Bandgap
- Na2FeH4C5(N2O)3: 2.45 eV
- CuH3C4IN: 2.28 eV
- scandium monocarbide: 0 eV
- benzene: 8.0 eV